Values from experiment

| compound | elastic constant C33 [GPa], measured |
|---|---|
| Fe2O3 (R-3c, 298 K) | 299.2 |
| TlInSe2 (I4/mcm) | 83.54 |
| AlPO4 (P3221) | 85.8 |
| MoS2 (R3m, extrapolated to the bulk, at room temperature, by Raman spectroscopy of interlayer modes, on thin flakes of 2 to 13 layers) | 48.3 |
| Co (P63/mmc) | 357 |
| FeF2 (P42/mnm, 1.5 K) | 184 |
| LiC6 (P6/mmm) | 79 |
| YNi2B2C (I4/mmm, 77 K) | 256.1 |
| YAl3(BO3)4 (R32, 295 K) | 270.9 |
| TiSe2 (P-3m1) | 39 |
| Nd (P63/mmc, 295 K) | 60.9 |
| AlPO4 (P3221) | 87.1 |